{"formula": "CeFeAsO (P4/nmm, for ⁷⁵As, for As)", "source": "measured", "NQR frequency [MHz]": 9.9}